compound	linear thermal expansion coefficient (measured) [10⁻⁶/K]
Mo0.544V0.456 (Im-3m, 310 to 1273 K)	8.244
Co0.8Ni0.2Zr2 (I4/mcm, in the basal plane, 303 to 573 K)	21.1
CsPbBr3 (Pnma, powder, 300 K)	43
RbF (Fm-3m, 295 K)	27.5
ZrTiO4 (Pbcn, along c, 298 to 873 K)	6.4
EuAl2.994Cr0.006B4O12 (R32, 300 to 1073 K)	6.59
ZrCoSb (F-43m, powder, 300 to 1073 K)	7.5
CoSO4(H2O) (C2/c, monoclinic kieserite type (alpha), 293 K)	11.1
BeAl2O4 (Pnma, along c, 298 to 963 K)	7.4
Nb2AlC (P63/mmc, powder, along c, 298 to 1073 K)	6.8
V2Cu2O7 (C2/c, along c, 295 to 673 K)	-9.51
AuSn4 (Ccce, 298 K)	19.7
NaHSO4 (P-1, powder, along a, 293 to 403 K)	30
LaPO4 (P21/c, polycrystal, 293 to 1273 K)	10
Na0.98Fe0.5Co0.5O2 (R-3m, along c, 300 K)	13.7
Ti3AlC2 (P63/mmc, polycrystal, 298 to 1473 K)	9
Sr(BO2)2 (Pbcn, powder, 293 to 1173 K)	13.7
Ti2AlN (P63/mmc, powder, along c, 298 to 1073 K)	9.75
KTa0.67Nb0.33O3 (Pm-3m, 298.15 to 773.15 K)	6.443
PH6NO4 (I-42d, in the basal plane, 295 K)	27.2
Bi(BO2)3 (C2, along b, 298.15 to 572.65 K)	50.4
ZnAl2O4 (Fd-3m, polycrystal, 343 to 1873 K)	10.7
Li2Si2O5 (Ccc2, powder, along b, 298 to 673 K)	6.8
Ti (P6/mmm, polycrystal, along c, 300 K)	8.25